| Crystal | Forbidden gap (eV) |
|---|---|
| LiSrAlF6 | 10.4 |
| LiLa3SnS7 | 2.4 |
| Li3TaO4 | 4.65 |
| LiTaO3 | 4.7 |
| Li2GeO3 | 6.0 |
| LiBa2InS4 | 3.05 |